Table 8. Band gap of some solids
Material	Eg (eV)
Ba2La2Zn(WO6)2	3.75
Zn0.97Cd0.03Se	2.66
K10Zn4Ge4S17	3.34
ZnSnO3	3.5
Ca2ZnN2	1.6
ZnSe0.91Te0.09	2.42
Cd0.9716Zn0.0284Te	1.53
HfZn2	0
Zn3Pb3TeV2O14	3.68
Cs2ZnSn3Se8	2.12